What is the band gap of AgIO₄? It is 1.69 eV.

The accepted value for the band gap of Tl₆SI₄ is about 2.04 eV.

Consider RhI₃, which has a band gap of 1.2 eV.

Hg₃AsSe₄I (Eg = 2.13 eV) is a semiconductor.

Te₂I is known to have a band gap of 0.69 eV.

For Cs₂PbI₂Cl₂, the band gap is 3.04 eV.

Bi₄ClI₃O₄ has a band gap of 1.81 eV.

The band gap of AsI₃(S₈)₃ is 2.31 eV.

It takes approximately 0.97 eV to lift an electron across the band gap of SnSe0.67S0.3I0.03.

CdI₂ is a wide-gap material whose band gap is about 3.5 eV.